For Ba₅Ta₄O₁₅, E_g = 3.9 eV.

LaPO₄ is characterized by a forbidden gap of about 8.7 eV.

RbSc(SeO₃)₂ is characterized by a forbidden gap of 4.9 eV.

For NaBrO₃, E_g = 4.85 eV.

For Pb₅(VO₄)₃Cl, E_g = 2.99 eV.

Ho₂O₃ (E_g = 5.3 eV) is an insulator.